Laboratory data

Measurements on Ti4AlN3 (P63/mmc) yield a unit cell of a = 2.991 Å, c = 23.396 Å, 11.33 Å³ per atom.
Measurements on LaTe2 (Pc) yield a unit cell of 31.63 Å³ per atom.
Measurements on LiCa0.94Sr0.06MgSiN3 (C2/m, 293 K) yield a unit cell of a = 5.574 Å, b = 9.844 Å, c = 6.017 Å.
By experiment, one obtains for Ca0.98Cu0.02TiO3 (Pnma, 295 K) a unit cell of b = 7.646 Å.
Measurements on MgZn4O5 (P63mc) yield a unit cell of a = 3.251 Å, c = 5.19 Å.
Measurements on TbCuGe (P63mc, polycrystal, 300 K) yield a unit cell of a = 4.249 Å.
Measurements on NaSr2CrF8 (P21/c) yield a unit cell of 13.91 Å³ per atom.
By experiment, one obtains for AgH8C3S3N5 (C2/c, 100 K) a unit cell of 12.08 Å³ per atom.